| Material | Band-gap energy (eV) |
|---|---|
| Te | 0.33 |
| LaTe3 | 0 |
| CoTeO4 | 2.42 |
| ZrGeTe | 0 |
| Th3N4 | 1.7 |
| SeTh | 0 |